Experimental results

[experimental] In3S4 (Fd-3m, film): Mean V-S bond length around V substituting for In (assigned to the 6-fold site) in cubic spinel α-In2S3 (In-deficient In3S4) with 5.7 at.% V of all atoms, grown at 400 °C; the host's 6-fold In-S bond is about 2.64 Å: value = 2.481 A
[experimental] CaO (Fm-3m, powder, 295 K): Cd-O nearest-neighbour bond length around Cd in rocksalt CaO with 30% of the Ca replaced by Cd, at room temperature (shorter than half the lattice constant): value = 2.374 A
[experimental] NaMnF4 (P21/c, powder, 4 K): Lattice constant c (in the layer, P21/c) in the antiferromagnetic state at 4 K, against 5.760(2) Å in the paramagnetic state at 70 K; the difference includes ordinary thermal contraction: value = 5.755 A
[experimental] NiO (R-3m, film): Cubic rock-salt lattice constant of an undoped NiO film, the reference for a series with 3 to 15% Fe that barely changes: value = 4.172 A
[experimental] Si (Fd-3m, film, 4.2 K): Wavelength of the no-phonon band-edge exciton emission (excitonic gap) of relaxed Si1-xGex at nominal Ge fraction x = 0.50, at 4.2 K; a longer wavelength means a narrower gap: value = 12360 A
[experimental] Ti3GeC2 (P63/mmc, powder, 295 K): Lattice constant c under a quasi-hydrostatic pressure of 51.16 GPa at room temperature, down from 17.80 A at zero pressure: value = 16.59 A
[experimental] Li (Fm-3m, 78 K): Cubic lattice constant a of Li in the bcc structure (Im-3m) at 78 K and ambient pressure: value = 3.491 A
[experimental] YVO3 (Pnma, powder, 5 K): Longest V-O bond of YVO3, lying in the V planes, with G-type antiferromagnetic order at 5 K; the other two bonds are 1.9925 and 1.9919 A, a Jahn-Teller distortion: value = 2.0427 A
[experimental] Bi2Se3 (R-3m): Bond length from a Co dopant to its nearest Se neighbours in Co0.05Bi2Se3, by EXAFS (the authors leave open whether Co sits on Bi sites or forms Co3Se4 clusters): value = 2.4 A
[experimental] NiO (Fm-3m, film, 60 nm): Out-of-plane lattice constant c of a (001) NiO film held in biaxial tension at in-plane a = 4.211 A (about +0.8% in-plane strain, positive is tensile); c is contracted from 4.178 A in the unstrained bulk reference: value = 4.16 A
[experimental] FeSe2 (Pnnm): Lattice constant b (Pnnm) under 32 GPa at room temperature (5.787 A at ambient pressure): value = 5.471 A
[experimental] BaTiO3 (P63/mmc, 6-layer polytype, powder): Longer Fe-O bond length (to the oxygens of the shared face) of Fe3+ on the face-sharing Ti(2) site in 6H BaTiO3 with 10% of Ti replaced by Fe, fired at 1250 C: value = 2.02 A
[experimental] PdSe2 (Pbca, powder, 295 K): Lattice constant c (layer-stacking axis) at a hydrostatic pressure of 2.3 GPa, down from 7.6974 A at ambient pressure: value = 7.3318 A
[experimental] AlB2 (P6/mmm, powder, 16 K): Mg-B bond length at 16 K in the (0001) AlB2/MgB2 superlattice with one Al plane alternating with one Mg plane (n = 1, ordered MgAlB4): value = 2.471 A
[experimental] Ba(FeAs)2 (I4/mmm, (001) face, 17 K): Surface relaxation: spacing between the top half layer of Ba and the As layer below it on the cleaved (001) surface with √2×√2 Ba order, contracted from the bulk 1.89 A (error 0.04 A): value = 1.83 A
[experimental] CaGeO3 (P-1): Mean cation-oxygen bond length of the mixed tetrahedral site T2 (79.4% Ge, 20.6% Si) in wollastonite-type CaGeO3 with 15% of the Ge replaced by Si: value = 1.702 A
[experimental] RuSe2 (Pa-3, powder, 300 K): Average nearest-neighbour (Ru,Ir)-Se distance with 8% of the Ru in RuSe2 replaced by Ir (nominal 10%), down from 2.4742 A in undoped RuSe2: value = 2.4722 A
[experimental] BaO (Fm-3m, 295 K): Lattice constant c of the tetragonal PH4I-type (P4/nmm, two formula units per cell) phase formed from rocksalt BaO, measured under a pressure of about 180 kbar at room temperature: value = 3.196 A
[experimental] Sr(FeAs)2 (I4/mmm, 250 K): Site-averaged (Sr,Ca)-As distance at 250 K with 67% of the Sr in SrFe2As2 replaced by Ca, down from 3.2677 A in pure SrFe2As2: value = 3.2062 A
[experimental] GaN (P63mc, film): Length of the basal Sc-N bonds (X-ray polarisation perpendicular to c) in wurtzite ScxGa1-xN at x = 0.012; the matching Ga-N bond in pure GaN is 1.947 A: value = 2.046 A
[experimental] UNi5 (F-43m): Nearest U-U distance (a/sqrt2) when all the Ni is replaced by Cu, in the isostructural end member UCu5 of the UNi5-xCux series; it is up from 4.80 A in unsubstituted UNi5: value = 4.96 A
[experimental] B13N2 (R-3m, powder, 295 K): Hexagonal lattice constant a under 29.4 GPa of quasi-hydrostatic pressure at room temperature, down from 5.4537 A at zero pressure: value = 5.27 A
[experimental] GaS (P63/mmc): (004) plane spacing, a quarter of the c axis, of undoped GaS, the reference for a series in which Se replaces S: value = 3.87 A
[experimental] K2PdBr4 (P4/mmm, 290 K): Pd-halogen bond length, averaged over the disordered Br/Cl site, with about 24% of the Br replaced by Cl (K2PdBr3.06Cl0.94); shorter than the 2.444 A quoted for Pd-Br in pure K2PdBr4: value = 2.422 A